Bandgap
- C16H22Cl6F2N2Sn: 4.24 eV
- Mn3As2H26S8N10: 2.46 eV
- ZnCN2: 4.32 eV
- NaNO2: 3.14 eV
- C24H66N6O3Bi3I17: 1.59 eV
- LiSi2N3: 6.4 eV